Measured properties

Q: What linear thermal expansion coefficient has been measured for MgH2SO5 (C2/c, along c, 293 K)?
A: 40.5 10⁻⁶/K.

Task: give the experimental result for Mo (Im-3m, polycrystal, 298 to 373 K).
Answer: linear thermal expansion coefficient 5 10⁻⁶/K

Q: What linear thermal expansion coefficient has been measured for GaAs (F-43m, 300 K)?
A: 6.03 10⁻⁶/K.

Q: What linear thermal expansion coefficient has been measured for GaSe (P-6m2, along c, 300 K)?
A: 10.8 10⁻⁶/K.

Task: give the experimental result for Ni (Fm-3m, 298 K).
Answer: linear thermal expansion coefficient 13.4 10⁻⁶/K

Q: What linear thermal expansion coefficient has been measured for NaZnSb (P4/nmm, powder, tetragonal PbClF (Cu2Sb) type, 298 to 868 K)?
A: 31.9 10⁻⁶/K.

Task: give the experimental result for GaFeO3 (Pna21, powder, 296 to 1368 K).
Answer: linear thermal expansion coefficient 9.57 10⁻⁶/K

Task: give the experimental result for ReB2 (P63/mmc, powder, in the basal plane, 300 K).
Answer: linear thermal expansion coefficient 4.5 10⁻⁶/K